Band gap
- Bi2W2O9: 3.0 eV
- Cu2WS4: 2.1 eV
- WP: 0 eV
- WO3: 2.7 eV
- CsZn0.25W1.75O6: 3.5 eV
- WO2Cl2: 2.8 eV
- Xe: 9.3 eV
- YOs3B2: 0 eV
- Ba3Y4O9: 5.59 eV
- YSi: 0 eV